| Material | $E_g$ (eV) |
|---|---|
| KGaGeSe4 | 2.32 |
| Si0.096Ge0.882Sn0.022 | 0.74 |
| Eu2ZnGe2S6O | 2.35 |
| Cu6Ge6O18 | 3.47 |